{"formula": "Mo0.117V0.883 (Im-3m, 293 to 1073 K)", "source": "lab-measured", "linear thermal expansion coefficient [10⁻⁶/K]": 9.41}
{"formula": "TaVO5 (Pnma, 293 to 873 K)", "source": "lab-measured", "linear thermal expansion coefficient [10⁻⁶/K]": -2.97}